BaTi(PO₄)₂ has a band gap of around 3.8 eV.

HfOsP is a metal (E_g = 0 eV).

Take the band gap of K₄GeP₄S₁₂ to be 3.0 eV.

For KPAuSe₃, the band gap is about 1.93 eV.

For P₃Pd₇, the band gap is zero.

Thorium monophosphide has no band gap: it is a metal.

P (black)'s band gap is 0.3 eV.

Take the band gap of FePS to be 0.25 eV.

The accepted value for the band gap of silicon monophosphide is approximately 1.71 eV.

For silicon diphosphide, E_g = 2.0 eV.